TaPdTe₅ has a band gap of 0 eV. It is a metal. How wide is the band gap in ZrGeTe₄? It's 0.5 eV.